Values from experiment

compound & method & value [eV/atom] \\
\hline
Cu (Fm-3m): Enthalpy of mixing of the disordered fcc Cu-Pt solid solution with 25 at.% Pt, per atom of alloy, from pure solid Cu and Pt (negative is exothermic) & experiment & -0.0977 \\